The bandgap in Cs2MgGe3Se8 amounts to approximately 2.04 eV.

Bi1.5Sb0.5Te1.7Se1.3 is a narrow-gap material. Its bandgap is 0.24 eV.

Ba2As2S4.8Se0.2 is a semiconductor whose bandgap is approximately 1.92 eV.

TlFeSe2 has a 0.68 eV bandgap.

Copper zinc silicon selenide possesses a bandgap of about 2.2 eV.

Ga0.90In0.10Se is a semiconductor with a bandgap of 1.92 eV.